[lab-measured] CO2 (Pa-3, with the vibrations' calculated share taken off, from the sublimation enthalpy): lattice energy = 28.4 kJ/mol
[lab-measured] H4CN2O (P-421m, give or take 7): lattice energy = 99.2 kJ/mol